The conduction band of RbPb2Cl5 lies about 4.83 eV above its valence band. Corrosive sublimate has a 4.4 eV energy gap. CsSnBr2Cl possesses an energy gap of 2.1 eV. CuSe2Cl's energy gap is about 1.45 eV.